According to lab measurements, CaCO3 (Pnma, by solid-state NMR, on powdered coral, for Ca) has an NMR shielding span of 49 ppm.